| Material | E_g (eV) |
|---|---|
| Li0.2Na0.8AsSe2 | 1.57 |
| Na4MgGe2Se6 | 2.53 |
| sodium hexatitanate (Na2Ti6O13) | 3.5 |
| Na2La2Ti3O10 | 3.5 |
| Na6CdS4 | 2.92 |
| Cs2NaVCl6 | 2.64 |
| Na2CaV4O12 | 2.92 |
| sodium antimonide (Na3Sb) | 1.1 |
| Na2FeH4C5(N2O)3 | 2.45 |
| cesium sodium iron chloride (Cs2NaFeCl6) | 2.07 |